What is the gap of Zr2Ru3Si4? It has none, as it is a metal. What is the gap of Cu2ZnSiTe4? It is 1.47 eV. It takes 2.56 eV to lift an electron across the gap of Ce6Si4S17. YAl2Si2 is metallic, so its gap is 0 eV. LaPd2Si2 is metallic, so its gap is 0 eV. CeIrAl4Si2 is a metal, with no gap. AgYSiS4 is a wide-gap material with a gap of 3.18 eV. CePt3Si is a metal, with no gap. It takes approximately 5.88 eV to lift an electron across the gap of SrSi2O2N2. Palladium monosilicide (PdSi) has no gap: it is a metal.